Ba3SiO is characterized by a gap of 0.62 eV.

The valence and conduction bands of BaNb2P2O11 are separated by 3.55 eV.

LiBi4Nb3O14 possesses a gap of 3.0 eV.

Sr2InO3CuSe is a semiconductor with a gap of around 1.88 eV.

GdAlO3 has a 7.08 eV gap.

How wide is the gap in Sr2NiWO6? It's around 3.17 eV.

Tm2O3 has a 5.4 eV gap.

Zn3V2TeO10 has a gap of 2.96 eV.

PbFe12O19 (E_g = 2.3 eV) is a semiconductor.

It takes 4.0 eV to lift an electron across the gap of ZrW2O8.